formula & method & value [degrees Celsius] \\
\hline
Mn3AlC (Pm-3m): Curie temperature of Mn3AlC: below it the Mn spins order with a net (ferromagnetic-type) moment, above it the alloy is paramagnetic & experiment & 15 \\